ThNi2B2C is metallic, so its energy gap is 0 eV.

AgTh2 has no energy gap: it is a metal.

ThPt2 is a metal, with no energy gap.

Li2TeS3 is known to have an energy gap of 1.95 eV.

Going from Bi1.5Sb0.5Te1.7Se1.3 to Cu2Te, the energy gap rises from 0.24 eV to 1.04 eV.

The accepted value for the energy gap of Bi2TeO5 is 3.21 eV.

What is the energy gap of ThTeO? It is about 1.45 eV.

AgGaTe2 is known to have an energy gap of about 1.32 eV.

E_g(Bi2Te3) = 0.15 eV.